Measured properties

Experiment gives Al2O3 (R-3c, 300 K) a unit cell of a = 4.754 Å, c = 12.99 Å, 8.47 Å³ per atom.
Experiment gives KNaP2H2O7 (P-1) a unit cell of 12.99 Å³ per atom.